neon (Ne)
Gap: 21.58 eV

NiSc₂
Gap: 0 eV

CeNi₂Ge₂
Gap: 0 eV

U₃Ni₃Sn₄
Gap: 0 eV

Lu₂NiMnO₆
Gap: 1.56 eV

hafnium nickel stannide
Gap: 0.49 eV

nickel monoarsenide
Gap: 0 eV

MoNiP
Gap: 0 eV

LaMgNi₄
Gap: 0 eV

nickel trialuminide (NiAl₃)
Gap: 0 eV